Eg(ScV0.5P0.5O4) = 3.46 eV. La3SnGa5O14 is a wide-gap material whose bandgap is around 4.6 eV. CaLa2Ti3O10 is a wide-gap material. Its bandgap is approximately 3.4 eV. BaPd(IO3)4 is a semiconductor. Its bandgap is approximately 1.97 eV. Consider BiOBr0.625I0.375, which has a bandgap of 1.84 eV. Consider BiGdO3, which has a bandgap of 2.25 eV. Zinc metavanadate is known to have a bandgap of 2.09 eV. The bandgap of lithium platinate (2.3 eV) is narrower than that of Sr2Ni0.8Zn0.2TeO6 (3.76 eV). The valence and conduction bands of lithium tantalate (LiTaO3) are separated by 4.7 eV.